Table 4. Band gap of some solids
Material	Eg (eV)
cadmium thiogermanate	2.52
Bi1.1Sb0.9Te2S	0.36
Cu3AsS3	1.0
NaZrCuS3	1.4
Ag2BaSiS4	2.2
Cu2Sn0.5Si0.5S3	1.4
silver aluminum sulfide (AgAlS2)	3.13
K2Sn2S8	2.16
Ba3GeTeS4	2.5
lanthanum fluoride sulfide (LaSF)	2.8